Platinum(IV) sulfide has a forbidden gap of 0.95 eV. With a forbidden gap of approximately 2.06 eV, Y4GaSbS9 is a semiconductor. Going from Re6S8Br2 to LaFS0.51Se0.49, the forbidden gap rises from 1.7 eV to 2.35 eV.